Band-gap energy
- Er2Ti2S2O5: 1.94 eV
- hafnium(IV) oxide (HfO2): 5.8 eV
- Bi2MoO6: 2.7 eV
- CaFeOS: 1.43 eV
- lanthanum oxyiodide: 4.82 eV
- uranium(IV) oxide (UO2): 2.1 eV